## CO (P63/mmc, 62 K)
Lab-measured results
elastic constant C33: 2.227 GPa

## CaFe(SiO3)2 (C2/c, 293 K)
Lab-measured results
elastic constant C33: 249 GPa

## As (R-3m)
Lab-measured results
elastic constant C33: 58.7 GPa

## ZrB2 (P6/mmm, 300 K)
Lab-measured results
elastic constant C33: 436 GPa

## Be2SiO4 (R-3)
Lab-measured results
elastic constant C33: 391 GPa

## GaAsO4 (P3121)
Lab-measured results
elastic constant C33: 103.5 GPa

## GaN (P63mc, doped, wurtzite, 300 K)
Lab-measured results
elastic constant C33: 391 GPa

## VSi2 (P6422)
Lab-measured results
elastic constant C33: 422.3 GPa

## AlPO4 (P3121)
Lab-measured results
elastic constant C33: 85.8 GPa

## TaSi2 (P6222)
Lab-measured results
elastic constant C33: 467.7 GPa

## SiO2 (P41212)
Lab-measured results
elastic constant C33: 42.4 GPa

## Bi (R-3m, 290 K)
Lab-measured results
elastic constant C33: 37.9 GPa